Values from experiment

| compound | value [eV per unit Mg fraction x], experimental |
|---|---|
| ZnTe (F-43m): Slope dEg/dx of the measured band gap of zinc-blende Zn1-xMgxTe with the fraction x of Zn replaced by Mg, from a linear fit over x = 0 to 0.48; positive means Mg widens the gap | 0.8 |